It takes around 1.88 eV to lift an electron across the band gap of BaHf0.176Zr0.824S3.

The band gap in HfS1.36Se0.64 amounts to 1.66 eV.

BaHf0.057Zr0.943S3 ($E_g$ = 1.87 eV) is a semiconductor.

For HfRh3, the band gap is zero.